Experimental results

- Cs3Sb1.7Bi0.3Cl9 (P321, diffuse reflectance): band gap (measured) 2.85 eV
- La5As2S9Cl3 (Pbcm, powder, orthorhombic, La5Sb2S9Cl3 type, UV-Vis diffuse reflectance, 300 K): band gap (measured) 2.87 eV
- CuCSNI0.04 (R3m, 3-layer polytype, film, optical absorption edge): band gap (measured) 3.97 eV
- In1.9Co0.1O3 (Ia-3, nanostructure, UV-visible): band gap (measured) 3.0 eV
- MnAs3H4S6N (R3, optical absorption edge): band gap (measured) 2.08 eV
- InAs (F-43m, zero-temperature Varshni value quoted from the literature, 0 K): band gap (measured) 0.41 eV
- Sr2TiO4 (I4/mmm, film, 48.7 nm, ellipsometry and reflectivity, in the basal plane): band gap (measured) 3.6 eV
- C6H6 (Pbca, lower end of the quoted range of measured gaps): band gap (measured) 7.6 eV
- CuAlS2 (I-42d, as the free exciton's energy, at 10 or 77 K, by photoluminescence, on a single crystal): band gap (measured) 3.55 eV
- Cu2GeS3 (Cc, film, optical absorption): band gap (measured) 1.55 eV
- BiCuOSe (P4/nmm, powder, infrared diffuse reflectance): band gap (measured) 0.82 eV
- Zn2GeO4 (R-3, powder, diffuse reflectance): band gap (measured) 4.4 eV
- Li2Cd3(SeO3)4 (P-1, powder, UV-vis diffuse reflectance): band gap (measured) 4.88 eV
- HfS2 (P-3m1): band gap (measured) 1.7 eV
- Zn0.9Mn0.1O (P63mc, film, optical absorption edge): band gap (measured) 3.4 eV
- GaSe0.34Te0.66 (P-6m2, nanostructure, hexagonal layered, photoluminescence, 300 K): band gap (measured) 1.35 eV
- Ba2La2Zn(WO6)2 (R-3, powder, diffuse reflectance): band gap (measured) 3.75 eV
- Ca3V2O8 (R3c, powder, UV-vis diffuse reflectance): band gap (measured) 3.55 eV
- WSe2 (P63/mmc, monolayer, monolayer 1H (trigonal prismatic), scanning tunnelling spectroscopy, 5 K): band gap (measured) 1.95 eV
- Ag2Se (P212121, polycrystal): band gap (measured) 0.2 eV
- RbI (Fm-3m, at an uncertain temperature): band gap (measured) 6.2 eV
- SrTi0.99Sc0.01O3 (Pm-3m, film, soft-X-ray spectroscopy of the valence and conduction band edges): band gap (measured) 3.5 eV
- Cu1.95Zn1.00Ge0.37Si0.64Se4 (Pmn21, diffuse reflectance, 295 K): band gap (measured) 1.78 eV
- TiO2 (I41/amd, nanostructure, anatase, UV-vis diffuse reflectance): band gap (measured) 3.24 eV